Forbidden gap
- Ba2MnO2Ag1.86Se2: 1.18 eV
- gadolinium(III) oxide: 5.3 eV